composition & method & unit cell \\
\hline
La2I5 (P21/m, 293 K) & experiment & a = 8.618 Å, b = 4.404 Å, c = 14.58 Å \\
FeS (P4/nmm, film, 2 layers, 4.6 K) & experiment & a = 3.69 Å \\
BC6OF5 (C2/c, 173 K) & experiment & 11.51 Å³ per atom \\
Tl2CdGeSe4 (I-42m, powder) & experiment & a = 8.014 Å, c = 6.723 Å \\